The band gap is 7.15 eV for Lu₂Si₂O₇, 5.0 eV for Si₂Al₄O₄N₄, 1.71 eV for SiP, 1.43 eV for Ba₄SiSb₂Se₁₁, 0 eV for ScRuSi and 0 eV for IrSiY.